Values from experiment

composition, source, static permittivity
"Ba5Nb4O15 (P-3m1, polycrystal)", experimental, 38.4
"GdF3 (Pnma, film, 45 nm)", experimental, 8.9
"Ga2O3 (R-3c, film, alpha, corundum, in the basal plane, 300 K)", experimental, 12.14
"CoF2 (P42/mnm, rutile, along c, 300 K)", experimental, 4.91